Experimental results

composition & method & smallest direct gap [eV] \\
\hline
Mg2Si (Fm-3m, roughly, at 77 K, by reflectivity) & experiment & 2.2 \\
GaP0.963Bi0.037 (F-43m, zinc blende alloy, spectroscopic ellipsometry, 300 K) & experiment & 2.3 \\
SnSe (Pnma, orthorhombic layered Pmcn, polarised white-light reflection/transmission, 300 K) & experiment & 1.1 \\
Al0.24Ga1.76O3 (C2/m, film, generalized ellipsometry) & experiment & 5.2 \\
RuS2 (Pa-3, film, optical reflectance spectroscopy) & experiment & 1.9 \\